- La(NiP)2 (I4/mmm, polycrystal, 300 K): resistivity (experimental) 152 μΩ cm
- Y2C (R-3m, polycrystal, 300 K): resistivity (experimental) 217 μΩ cm
- PdCoO2 (R-3m, in the basal plane, 295 K): resistivity (experimental) 3.05 μΩ cm
- FeRh4 (Fm-3m, 295 K): resistivity (experimental) 39 μΩ cm
- ScV6Sn6 (P6/mmm, in the basal plane, 300 K): resistivity (experimental) 164 μΩ cm
- VN (Fm-3m, film, 300 nm, 300 K): resistivity (experimental) 33 μΩ cm
- PdTe (P63/mmc, NiAs-type hexagonal, 300 K): resistivity (experimental) 61.7 μΩ cm
- Ti4Co2O (Fd-3m, 300 K): resistivity (experimental) 70 μΩ cm